In2O3 has an energy gap of 2.8 eV.

CdGaInS4's energy gap is 2.58 eV.

How wide is the energy gap in In0.821Ga0.179As? It's approximately 0.54 eV.

The valence and conduction bands of ZnIn2Te4 are separated by 1.4 eV.

Bi3In5 is a metal (Eg = 0 eV).

Ga0.85In0.15Se (Eg = 1.89 eV) is a semiconductor.

CuIn5S8 is a semiconductor. Its energy gap is 1.3 eV.

Ga1.4In0.6O3 is known to have an energy gap of approximately 3.98 eV.

In4S5 has a 0.9 eV energy gap.

InGaZnO4 exhibits an energy gap of around 3.5 eV.